Consider calcium fluoride, which has a bandgap of about 12.0 eV. How wide is the bandgap in LiSAF? It's 10.4 eV. Cadmium difluoride has a wider bandgap (8.0 eV) than Ba2SnS3F2 (3.21 eV). For cerium fluorosulfide, $E_g$ = 2.08 eV. How wide is the bandgap in barium difluoride? It's about 10.59 eV. C20H6F12N2S2 is a semiconductor with a bandgap of approximately 2.91 eV. LLF is an insulator with a bandgap of 11.0 eV. The valence and conduction bands of Cd2NF are separated by about 2.48 eV. Take the bandgap of Nb3O7F to be around 3.39 eV.